Values from experiment

By experiment, one obtains for Zr (P63/mmc, polycrystal) a bulk modulus of 95.3 GPa.
By experiment, one obtains for V3Ge (Pm-3n, 300 K) a bulk modulus of 170 GPa.
By experiment, one obtains for NaFe2As2 (I4/mmm, powder, ThCr2Si2-type tetragonal, 300 K) a bulk modulus of 22 GPa.
Measurements on Nb0.47Mo0.53 (Im-3m, 298 K) yield a bulk modulus of 217.1 GPa.
Measurements on ScAlMgO4 (R-3m, powder, rhombohedral YbFe2O4-type layered, 300 K) yield a bulk modulus of 143 GPa.
By experiment, one obtains for Ir2P (Fm-3m, powder, cubic anti-fluorite (CaF2-type), 300 K) a bulk modulus of 306 GPa.
Measurements on Mn0.92Fe0.08CoGe (P63/mmc) yield a bulk modulus of 112.2 GPa.
Measurements on RbI (Pm-3m, extrapolated to zero pressure, where this structure is unstable, at 300 K, by x-ray diffraction under compression, on a polycrystal) yield a bulk modulus of 13.7 GPa.
Measurements on CrB4 (Pnnm) yield a bulk modulus of 232 GPa.
Measurements on Ga2SeTe2 (F-43m, powder, defect zincblende, semi-periodic 2D vacancy structures, 300 K) yield a bulk modulus of 40.5 GPa.
By experiment, one obtains for Ti4Ir2O (Fd-3m) a bulk modulus of 251.8 GPa.
Measurements on ZnTe (F-43m, powder, zincblende) yield a bulk modulus of 52 GPa.